| Crystal | E_g (eV) |
|---|---|
| Cu₂PbSiS₄ | 1.69 |
| TlGaS₂ | 2.45 |
| Ba3Sc1.5In0.5O5Cu2S2 | 2.8 |
| Ba₂FeBiS₅ | 1.28 |
| LiLa₃SnS₇ | 2.4 |
| Ag₆PS₅Cl | 2.01 |
| Na₂Ga₂SnS₆ | 2.29 |
| Cs(SbS₂)₂ | 2.05 |
| ZnEuGeS₄ | 2.26 |
| Zn₃GaInS₆ | 3.26 |